What is the band gap of BaHg? It has none, as it is a metal.

$E_g$(mercury indium selenide) = 1.45 eV.